Pb3O4 exhibits an energy gap of about 2.14 eV.

The accepted value for the energy gap of Cu3O4V is 1.17 eV.

Pb2VO2(SeO3)2Cl exhibits an energy gap of approximately 2.41 eV.

Gd2MoO6 has a 3.28 eV energy gap.

Consider Fe1.4Ga0.6O3, which has an energy gap of around 2.46 eV.

Sr2WO5 ($E_g$ = 4.0 eV) is a wide-gap material.

The conduction band of Si3(BiO3)4 lies 4.35 eV above its valence band.

Another example is HoMnO3, with an energy gap of 1.35 eV.

The energy gap of Ba2TbBiO6 is around 0.92 eV.

The energy gap of YMnO3 is 1.28 eV.